Band gap
- YCuTe2: 0.6 eV
- CuBi2O4: 1.75 eV
- Ti0.995Cu0.005O2: 3.17 eV
- BiCuSeO: 0.8 eV